| compound | value [nm], experimental |
|---|---|
| TiAl (P4/mmm): Basal edge a of the four-atom face-centred L1_0 cell (sqrt(2) times the primitive a) of TiAl with 10.4 at.% Zr and 46.0 at.% Al; Zr-free TiAl has 0.4000 nm | 0.40737 |
| SrTiO3 (Pm-3m, powder): Wavelength of the visible absorption edge of SrTiO3 with 0.2% Ir4+ on the Ti site (not the Sr site), assigned to excitation from the valence band to the empty in-gap Ir4+ level; it lies at lower energy than the host's own edge | 580 |
| CuI (F-43m, film, 295 K): Wavelength of the room-temperature band-edge cathodoluminescence peak of CuI with 2.69 at.% Cl (by EDS) replacing I. Cl-free regions of the same film peak at the same wavelength, so no shift with Cl was seen | 410 |
| SrO (Fm-3m, powder): Wavelength of the absorption band that Bi3+ doping (0.05-0.7 mol%) adds below the absorption edge of SrO; it grows with Bi content, while undoped SrO reflects fully down to about 230 nm | 275 |
| TiAl (P4/mmm): Basal edge a of the four-atom face-centred L1_0 cell (sqrt(2) times the primitive a) of TiAl with 13.7 at.% Zr and 48.6 at.% Al; Zr-free TiAl has 0.4000 nm | 0.40852 |
| TiAl (P4/mmm): Basal edge a of the four-atom face-centred L1_0 cell (sqrt(2) times the primitive P4/mmm a) of Zr-free TiAl with 50 at.% Al, the reference for Zr alloying | 0.4 |
| Cs2TeCl6 (Fm-3m, powder, 295 K): Wavelength of the broad room-temperature self-trapped-exciton photoluminescence (not the band gap) with all Cl replaced by Br (Cs2TeBr6), red-shifted from 588 nm in pure Cs2TeCl6 | 670 |
| CdS (P63mc, 30 K): Wavelength of the A-exciton emission at 30 K in CdS with about 2e20 O per cm3 (about 1% of S replaced by O), red-shifted from 485.85 nm in oxygen-free CdS; a longer wavelength means a narrower gap | 503 |
| FeNi3 (Pm-3m): Increase of the cubic lattice constant of Ni3Fe on going from the ordered L12 phase (Pm-3m) to the chemically disordered fcc phase (Fm-3m), a(disordered) minus a(ordered); positive means the disordered phase is larger | 0.0003 |
| CsF (Fm-3m): Peak wavelength of the middle component (about 1.86 eV) of the triplet absorption band assigned to the F centre (a fluorine vacancy holding one electron) in X-irradiated CsF | 667 |
| ZrCu (Pm-3m): Lattice constant c of the monoclinic P21/m (B19') martensite (4-atom cell, unique axis b) formed by quenching CsCl-type CuZr | 0.5253 |
| Cu3SbSe4 (I-42m, film): Largest lattice constant a reached when In replaces 2 to 10% of the Sb in Cu3SbSe4; a rises from 0.56603 nm undoped to between 0.56607 and 0.56636 nm | 0.56636 |
| Cs2SnCl6 (Fm-3m, powder): Long-wavelength limit of the absorption bands (280-450 nm, Te4+ 5s2 to 5s5p) that percent-level Te on the Sn site adds to Cs2SnCl6; absorption extends to longer wavelength (lower energy) than the undoped crystal's edge at about 315 nm | 450 |
| W2C (P-31m): Measured lattice constant c of the unchanged trigonal P-31m (epsilon-Fe2N type) form of W2C, the reference for its Pbcn and P-3m1 forms | 0.472 |
| NaF (Fm-3m, 82 K): Peak wavelength of the ultraviolet absorption band that mercury doping adds inside the gap of NaF, assigned to isolated Hg2+ on the Na site, with liquid-nitrogen cooling | 202 |
| La (P63/mmc, film): Critical thickness dc for superconductivity in La(0001) films: the superconducting transition temperature falls as the film thins, linearly in inverse thickness, Tc(d) = Tc,bulk (1 - dc/d), and extrapolates to zero at this thickness (uncertainty 1.04 nm) | 7.38 |